UCoAl has no band gap: it is a metal. $E_g$(UFe4P12) = 0.05 eV. UMn2 is a metal ($E_g$ = 0 eV). UMn2Ge2 is metallic, so its band gap is 0 eV. What is the band gap of C2RhU2? It has none, as it is a metal. UCu5 is a metallic conductor, and has no band gap.